WO2Cl2 is a semiconductor. Its bandgap is approximately 2.8 eV. The accepted value for the bandgap of MgCu2O3 is around 1.0 eV. For Ag2CrO4, $E_g$ = 1.8 eV. BaZr0.9999Bi0.0001O3 is known to have a bandgap of 4.9 eV.